The conduction band of Sr2MgWO6 lies about 3.6 eV above its valence band.

Ba2MgMoO6 ($E_g$ = 2.7 eV) is a semiconductor.